The band gap of dicalcium plumbide (Ca2Pb) is around 0.46 eV. Cs4PbI6 possesses a band gap of about 3.38 eV.